For CsTl0.84Cl3, E_g = 2.5 eV. The band gap is 2.79 eV in LaBi2ClO4, against 1.2 eV in CuTe2Cl. Going from Te3Cl2 to LaCl3, the band gap rises from 1.52 eV to 7.0 eV. Another example is Cs2NaInCl6, with a band gap of 4.9 eV. KCl is characterized by a band gap of 8.5 eV. CsPbBr2.7Cl0.3 has a wider band gap (2.36 eV) than CsSnCl1.5Br1.5 (2.26 eV). Cs5Cu3Cl6I2 is a wide-gap material whose band gap is approximately 3.74 eV.